{"formula": "NbBO4 (I41/amd): Length of the four shorter metal-oxygen bonds of the (Nb,Ta)O8 dodecahedron, averaged over Nb and Ta, in zircon-type NbBO4 with about 48% of the Nb replaced by Ta (earlier work quoted for comparison: 2.037 A in NbBO4, 2.034 A in TaBO4)", "source": "lab-measured", "value [A]": 2.036}